formula	value (experimental) [%]
Zr (P6/mmm, 300 K): Volume decrease of Zr on going from P6/mmm (omega) to bcc (beta) at the pressure-induced transition at 300 K (about 35 GPa); positive means that bcc is denser than omega	1.6
CuGeO3 (Pmma, powder, 78 K): Relative change of the distance from Mn on a Cu site to its four nearest Ge neighbours, against the host's Cu-Ge distance (3.29 A), in CuGeO3 with 1.5% Mn, by EXAFS at 78 K; positive means longer; uncertainty 0.6 percentage points	1